Table 3. Band gap of some solids
Material	E_g (eV)
CeCuAl₃	0
CaGdAlO₄	4.5
CaAlSiN₃	4.91
AlMo₃	0
VAl₃	0
Ga0.25Al0.75As	2.0
URuAl	0
Li₃AlP₂	2.75
CuAlTe₂	2.06
Al₂Y	0